The accepted value for the band gap of dilanthanum trisulfide (La2S3) is approximately 2.8 eV.

Take the band gap of GeSnS3 to be approximately 2.23 eV.

What is the band gap of indium monosulfide? It is 1.9 eV.

Discandium trisulfide (Sc2S3) has a band gap of about 2.8 eV.

Cu2ZnSn0.1Ge0.9S4 is characterized by a band gap of around 2.2 eV.

For K3Ta2S11, the band gap is about 2.21 eV.